HgEuSnS4's bandgap is 2.14 eV.

Be13Eu has a bandgap of 0 eV. It is a metal.

EuAuSb is a metallic conductor, and has no bandgap.

What is the bandgap of EuNi2P2? It has none, as it is a metal.

Going from EuGa2Te4 to EuNbO4, the bandgap rises from 1.1 eV to 4.73 eV.

The bandgap is 2.64 eV in EuV2BiO8, against 2.54 eV in Li2EuGeS4.

The accepted value for the bandgap of Na8Eu2(Ge2S6)2 is about 2.15 eV.

TlErP2Se6 ($E_g$ = 2.13 eV) is a semiconductor.